Table 7. Band gap of some solids
Material	E_g (eV)
Rh₄Sn₁₃Sr₃	0
Sr₃B₆Rh₈	0
Rh	0
CeRhSn₂	0